Some typical values of the gap are 3.1 eV for ZnTiO₃, 3.54 eV for Li0.8Zn0.2Ge1.8Ga0.2N3, 3.67 eV for ZnS, 2.5 eV for ZnYb₂S₄, 2.42 eV for ZnSe0.91Te0.09, 2.36 eV for Na₂ZnGe₂Se₆, 3.16 eV for Li0.2Zn0.8Ge1.2Ga0.8N3, 4.33 eV for Cs₃ZnI₅, 2.65 eV for Zn0.12Mn0.88Ga2Se4 and 2.49 eV for Zn0.83Cd0.17Se.